Table 3. Band gap of some solids
Material	E_g (eV)
scandium vanadate (ScVO₄)	3.49
AgScO₂	3.8